Reported measurements

composition	value (measured) [1e-4 (crystal/melt concentration ratio)]
LiNbO3 (R3c): Effective distribution coefficient of boron (concentration in the crystal over that in the melt) in Czochralski growth of LiNbO3 with 0.12 wt% dopant in the melt, approximate; far below 1, so boron is almost insoluble in the crystal	3